For scandium phosphate, the bandgap is around 7.2 eV. Iron oxychloride (FeOCl) possesses a bandgap of around 1.9 eV. With a bandgap of about 2.06 eV, LuFeO3 is a semiconductor. Bi12SnO20's bandgap is about 2.86 eV.